FeAs has a band gap of 0 eV. It is a metal.

Another example is Ba₃Fe₂O₅Cu₂S₂, with a band gap of about 1.03 eV.